Table 4. Gap of some solids
Material	Eg (eV)
beryllium telluride	2.8
Nb3Be	0
beryllium aluminum silicate	8.9
Be22Mo	0
Zn0.59Be0.41Se	3.64
Be22W	0